Sb₄Br₂O₅ is a wide-gap material with an energy gap of about 3.4 eV.

Sr₂FeMoO₆ is a metal (Eg = 0 eV).

The valence and conduction bands of Mg₂SiO₄ are separated by approximately 8.7 eV.

Take the energy gap of CsVO₃ to be 3.1 eV.